Some typical values of the energy gap are 0.82 eV for NaSb, 8.7 eV for NaCl, 3.8 eV for Na2SrGeS4, 3.12 eV for Na2SrSnS4, 1.73 eV for NaSbS2 and 1.5 eV for NaHfCuS3.